Some typical values of the gap are 1.8 eV for strontium niobium oxynitride (SrNbO₂N), 3.52 eV for Sr₃GeOSe₄, 5.64 eV for Ba₃Lu₄O₉, 2.46 eV for Fe1.4Ga0.6O3, 3.79 eV for holmium vanadate (HoVO₄), 3.35 eV for zinc monoxide, 6.6 eV for BaSi₂O₂N₂, 3.8 eV for terbium sesquioxide, 1.38 eV for copper cobaltite (CuCo₂O₄) and 0.45 eV for dimanganese trioxide.